Forbidden gap
- Cs2SnI0.43Cl5.57: 3.32 eV
- lithium iodate (LiIO3): 4.37 eV
- bismuthyl iodide: 1.79 eV
- SnSe0.87S0.1I0.03: 0.93 eV